{"formula": "Nb0.834V0.166C (Fm-3m)", "source": "experimental", "unit cell": "a = 4.443 Å"}
{"formula": "C7H9N3 (P-1, 294 K)", "source": "experimental", "unit cell": "8.11 Å³ per atom"}
{"formula": "Co0.1Zn0.9Fe2O4 (Fd-3m)", "source": "experimental", "unit cell": "a = 8.442 Å"}
{"formula": "Ca2Al4Si4O17 (C2/c)", "source": "experimental", "unit cell": "14.78 Å³ per atom"}
{"formula": "C8H12CuN6O12 (P-1, 296 K)", "source": "experimental", "unit cell": "9.61 Å³ per atom"}
{"formula": "TaRu (P4/mmm)", "source": "experimental", "unit cell": "a = 3.053 Å, c = 3.389 Å, 15.79 Å³ per atom"}
{"formula": "EuPd3Si2 (Imma, orthorhombic ErRh3Si2-type, Imma setting, 300 K)", "source": "experimental", "unit cell": "a = 7.148 Å, b = 10.074 Å, c = 5.751 Å"}
{"formula": "C26H26Br2N2S3 (P-1, 298 K)", "source": "experimental", "unit cell": "a = 8.798 Å, b = 13.21 Å, c = 13.288 Å"}
{"formula": "K2ZnBr4 (P21/m)", "source": "experimental", "unit cell": "a = 7.215 Å, c = 9.188 Å"}
{"formula": "VC0.95N0.05 (Fm-3m)", "source": "experimental", "unit cell": "a = 4.158 Å"}
{"formula": "Li8N2Te (I41md, powder, 293 K)", "source": "experimental", "unit cell": "a = 7.214 Å, c = 10.287 Å"}
{"formula": "CaMn2As2 (P-3m1, powder, trigonal CaAl2Si2-type, hexagonal setting, 300 K)", "source": "experimental", "unit cell": "a = 4.238 Å, c = 7.033 Å"}